CaMoO4 (I41/a, at 600 nm, along c) was studied experimentally, and its refractive index equals 1.9983.
Al0.411Ga0.589As (F-43m, at 825 nm, 293 K) was studied experimentally, and its refractive index equals 3.331.
As measured, KCl (Fm-3m, at 1768 nm, 293 K) is found to have a refractive index of 1.4757.
As measured, MnCl2(H2O)2 (C2/m, at 589 nm, least principal value) is found to have a refractive index of 1.583.
Al2O3 (R-3c, at 1014 nm, in the basal plane, 293 K) was studied experimentally, and its refractive index equals 1.7555.
As measured, SrB2O4 (Pbcn, powder, at 589 nm, middle principal value) is found to have a refractive index of 1.65.
As measured, Cu2SO5 (C2/m, at 589 nm, greatest principal value) is found to have a refractive index of 1.88.
As measured, KTa0.61Nb0.39O3 (Pm-3m, at 633 nm) is found to have a refractive index of 2.2717.